| Compound | Band gap (eV) |
|---|---|
| LuRh5 | 0 |
| LuRu2 | 0 |
| Lu2EuSe4 | 1.7 |
| CoLu3 | 0 |